The conduction band of lithium magnesium germanate (Li2MgGeO4) lies 5.47 eV above its valence band. Another example is CaLa2Ti3O10, with a band gap of about 3.4 eV. For cobalt sesquioxide (Co2O3), the band gap is around 1.8 eV. Ferric oxide's band gap is about 2.2 eV. PbTa2V2O11 is a semiconductor. Its band gap is around 2.24 eV. It takes about 3.57 eV to lift an electron across the band gap of KTaO3 (perovskite). La2CaB10O19 exhibits a band gap of about 8.3 eV. The conduction band of nickel tungstate lies 2.97 eV above its valence band. The band gap is 3.72 eV in dysprosium vanadate, against 2.06 eV in LuFeO3.